Band gap
- BaLa4Ti4O15: 3.85 eV
- CaTiO3: 3.5 eV
- TiGe2: 0 eV
- SrTiN2: 1.63 eV
- K2Ti6O13: 3.5 eV
- TiRh: 0 eV
- Ti2CuS4: 0 eV
- Fe2TiO4: 2.12 eV
- Ti0.95Zr0.05O2: 2.81 eV
- LiCu3TiSe4: 1.86 eV